formula, source, highest zone-centre phonon [cm⁻¹]
"C3H10Cl2N2O4 (P-1, 295 K)", experimental, 3328
NaO2 (Pa-3), experimental, 1155
"Sr2MnWO6 (P21/c, powder)", experimental, 830
Mg0.994Cr2.001Al0.003O4 (Fd-3m), experimental, 684
"Sb2Te3 (R-3m, rhombohedral)", experimental, 165
"AgGaS2 (I-42d, a transverse E mode)", experimental, 368
DyAsO4 (I41/amd), experimental, 893
"Sr2NiTeO6 (C2/m, powder)", experimental, 762